Ca5Ga2Sb6 exhibits a band gap of 0.43 eV. Eg(Ca5Bi2(NH)2) = 0.94 eV. The band gap of Ca5(PO4)2(SiO4) is around 5.16 eV. Ca2CdAs2 (Eg = 1.0 eV) is a semiconductor. Ca2Ge7O16 is characterized by a band gap of 5.5 eV. Ca2CdP2's band gap is around 1.98 eV. The valence and conduction bands of Ca5Sb2(NH)2 are separated by 1.88 eV. Tricalcium tungstate's band gap is 3.6 eV. Another example is calcium bismuth titanate (CaBi4Ti4O15), with a band gap of about 3.36 eV. With a band gap of 2.7 eV, Sr2CaMoO6 is a semiconductor.